Experimental results

[measured] Bi0.2Sb1.8Te3 (R-3m): highest zone-centre phonon = 162.7 cm⁻¹
[measured] BaC2 (I4/mmm): highest zone-centre phonon = 1833 cm⁻¹